Reported measurements

Zn0.978Cu0.022O (P63mc, film, optical transmittance) by measurement -> band gap 3.2 eV
Ti0.9532V0.0468O2 (I41/amd, diffuse reflectance, 295 K) by measurement -> band gap 3.1 eV
CuNbO3 (Pc, powder, diffuse reflectance) by measurement -> band gap 1.6 eV
SrGeO3 (C2/c, optical transmission) by measurement -> band gap 5.2 eV
UNiSn (F-43m, activated electrical resistivity) by measurement -> band gap 0.1 eV
Mn2As4H32S16N8 (P2/c, optical absorption edge) by measurement -> band gap 2.3 eV
HgI (I4/mmm, at 300 K, by optical absorption, on a single crystal) by measurement -> band gap 2.4 eV
SnS0.39Se0.61 (Pnma, diffuse reflectance) by measurement -> band gap 1.0 eV
BN (P63/mmc, hexagonal layered, two-photon excitation spectroscopy) by measurement -> band gap 6.1 eV
K2ZnTe2 (Ibam, powder, optical) by measurement -> band gap 3.0 eV
Fe2O3 (R-3c, nanostructure, hematite (alpha), UV-vis diffuse reflectance) by measurement -> band gap 2.1 eV
AgBiS2 (Fm-3m, photothermal deflection spectroscopy) by measurement -> band gap 0.8 eV
Cd(SbO3)2 (P-31m, powder, diffuse reflectance) by measurement -> band gap 3.5 eV
Ag2CO3 (P21/m, powder, monoclinic, UV-vis diffuse reflectance) by measurement -> band gap 2.4 eV
Mg0.44Zn0.56O (P63mc, wurtzite, steady-state photocapacitance) by measurement -> band gap 4.2 eV
Bi12SiO20 (I23, powder, diffuse reflectance UV-vis absorption edge) by measurement -> band gap 3.2 eV
In0.999Se0.999B0.002 (P63/mmc, photoluminescence, 12 K) by measurement -> band gap 1.3 eV
CsSnBr2.01Cl0.99 (Pm-3m, diffuse reflectance) by measurement -> band gap 2.1 eV
Al0.097Ga0.903As (F-43m, zinc blende, photoluminescence, 293 K) by measurement -> band gap 1.5 eV
NaTaO3 (Pnma, powder, perovskite, diffuse reflectance) by measurement -> band gap 4.0 eV
Cu0.68Ga0.64Ge0.35S2 (I-42d, diffuse reflectance, 295 K) by measurement -> band gap 2.3 eV
SnS (Pnma, film, orthorhombic, UV/visible absorption) by measurement -> band gap 1.1 eV
CaCd2P2 (P-3m1, powder, photoluminescence) by measurement -> band gap 1.6 eV
Cu1.97Zn0.98Ge0.09Si0.93Se4 (Pc, diffuse reflectance) by measurement -> band gap 2.0 eV
SbSeI (Pnma) by measurement -> band gap 1.7 eV
BaZrS3 (Pnma, film, orthorhombic distorted perovskite, UV-vis absorption) by measurement -> band gap 1.8 eV
Ti0.9977Bi0.0023O2 (I41/amd, diffuse reflectance edge) by measurement -> band gap 3.0 eV
Zr0.97Cu0.03O2 (P42/nmc, nanostructure, UV-vis absorption) by measurement -> band gap 5.4 eV
SrTi0.85Zr0.15O3 (Pm-3m, UV-visible absorption onset) by measurement -> band gap 3.2 eV
HoFe0.5Cr0.5O3 (Pnma, orthorhombic GdFeO3-type perovskite, UV-Vis-NIR absorption, 300 K) by measurement -> band gap 1.9 eV
InSe (R3m, modulated reflectance at room temperature) by measurement -> band gap 1.2 eV
MnGeN2 (Pna21, powder, diffuse reflectance) by measurement -> band gap 2.5 eV